| Crystal | $E_g$ (eV) |
|---|---|
| copper ditelluride | 0 |
| K2Cd2Te3 | 1.93 |